Laboratory data

Y2GeI2 (R-3m, 3-layer polytype) by measurement -> unit cell a = 4.213 Å, c = 31.48 Å
Cs2NaTiF6 (P-3m1) by measurement -> unit cell a = 6.288 Å, c = 15.309 Å, 17.47 Å³ per atom
BeO (P63mc) by measurement -> unit cell a = 2.698 Å
NaNbO3 (R3c, 84 K) by measurement -> unit cell a = 5.486 Å, c = 13.73 Å, 11.93 Å³ per atom
C8H12N8O5 (P-1, 298 K) by measurement -> unit cell a = 8.213 Å, b = 8.397 Å, c = 9.807 Å
LiAl0.7Zn0.3 (Fd-3m) by measurement -> unit cell a = 6.31 Å
Tb3.031Ga4.969O12 (Ia-3d, 298 K) by measurement -> unit cell a = 12.352 Å
B2H6RuC3O6F8 (R-3) by measurement -> unit cell a = 7.567 Å, c = 34.703 Å, 11.03 Å³ per atom
NiSO4 (Cmcm) by measurement -> unit cell a = 5.155 Å, b = 7.842 Å, c = 6.338 Å, 10.68 Å³ per atom
LuAl3Pb2O8 (Pn-3m) by measurement -> unit cell a = 9.349 Å, 14.59 Å³ per atom
NbBiTe2O8 (Pbca, 293 K) by measurement -> unit cell a = 5.611 Å, b = 8.128 Å, c = 31.205 Å, 14.82 Å³ per atom
SrCu1.75P2 (I4/mmm) by measurement -> unit cell a = 4.166 Å, c = 9.607 Å
GeTe0.5Se0.5 (R3m) by measurement -> unit cell a = 4.056 Å, c = 10.526 Å
VO2 (P21/c, powder, monoclinic M (insulating)) by measurement -> unit cell a = 5.753 Å, b = 4.526 Å, c = 5.383 Å
Mg3Cr2Si3O12 (Ia-3d, powder, garnet, cubic) by measurement -> unit cell a = 11.594 Å
PrH2 (Fm-3m) by measurement -> unit cell a = 5.518 Å